Measured properties

CaF2 (Fm-3m, powder, 300 K): Zero-pressure bulk modulus of CaF2 after its change from fluorite to the cotunnite (Pnma) phase, from a Birch-Murnaghan fit to high-pressure volumes with K0' fixed at 4.7 (uncertainty 5 GPa; the fluorite phase has 82 GPa) | lab-measured | value 74 GPa
PbCl2 (Pnma, powder): Pressure at which the gradual, isosymmetric transition of PbCl2 from the cotunnite (ninefold) to the Co2Si (tenfold) structure begins on compression at room temperature; it is complete by 35 GPa | lab-measured | value 17 GPa
B (R-3m, 293 K): Bulk modulus of the B12 icosahedron itself in alpha-boron, from the shrinking of its volume under hydrostatic pressure up to 60 GPa (Birch-Murnaghan fit, K' fixed at 4, V0 = 12.47 A^3); the icosahedron is stiffer than the whole crystal (205 GPa with K' = 4) | lab-measured | value 273 GPa
VSe2 (P-3m1, 1T to monoclinic C2/m): 1T (P-3m1) to C2/m structural transition | lab-measured | value 13 GPa